formula & method & unit cell \\
\hline
Rb2Ga2P2S9 (Pmn21, 293 K) & experiment & a = 7.067 Å, b = 11.938 Å, c = 9.694 Å, 27.26 Å³ per atom \\
Na3AsH14SO10 (P21) & experiment & 10.14 Å³ per atom \\
Cs3Ta2S11 (P21/c, 293 K) & experiment & 29.27 Å³ per atom \\
TbRu2PC (Cmcm) & experiment & b = 10.966 Å \\
YBa2Cu4O8 (Cmmm, powder) & experiment & a = 3.869 Å \\
PrBi (Fm-3m) & experiment & a = 6.46 Å \\
Mg7Si4H2O16 (Pmma) & experiment & a = 11.46 Å, b = 5.692 Å, c = 8.253 Å, 9.28 Å³ per atom \\
CaY0.972Dy0.028AlO4 (I4/mmm) & experiment & a = 3.647 Å, c = 11.883 Å \\
Mn3ZnH6O10 (R-3) & experiment & a = 7.533 Å, c = 20.794 Å, 8.52 Å³ per atom \\
TiVO4 (P21/c) & experiment & 10.93 Å³ per atom \\
EuAl1.32Ga2.68 (I4/mmm, 90 K) & experiment & a = 4.355 Å, c = 10.833 Å \\
Cs2TiGe3O9 (P63/m) & experiment & a = 7.191 Å, c = 10.36 Å, 15.46 Å³ per atom \\
BeTe (F-43m, zincblende) & experiment & a = 5.627 Å \\
CsNaSi2O5 (Pna21) & experiment & a = 17.074 Å, b = 4.901 Å, c = 13.339 Å, 15.50 Å³ per atom \\
NaSrFeF6 (P212121) & experiment & a = 5.405 Å, b = 9.31 Å, c = 10.382 Å, 14.51 Å³ per atom \\
SrTbO3 (Pnma) & experiment & a = 5.962 Å, b = 8.351 Å, c = 5.873 Å, 14.62 Å³ per atom \\
SrLiCoF6 (P21/c) & experiment & 13.10 Å³ per atom \\
PbSe2O5 (P21/c, 295 K) & experiment & b = 9.503 Å \\
CuBi0.3Sb0.7S2 (Pnma) & experiment & a = 6.045 Å, b = 3.828 Å, c = 14.519 Å \\
Al2O3 (R-3c) & experiment & a = 4.759 Å, c = 12.996 Å, 8.50 Å³ per atom \\
CeLiGe2 (Pnma, 200 K) & experiment & b = 3.972 Å \\
Mo0.26Pd0.74 (Fm-3m) & experiment & a = 3.897 Å \\
Ca5Ge6Pd6 (Im-3m, 293 K) & experiment & a = 8.776 Å, 19.88 Å³ per atom \\
Sr2TiO4 (I4/mmm, powder, 295 K) & experiment & a = 3.884 Å, c = 12.589 Å \\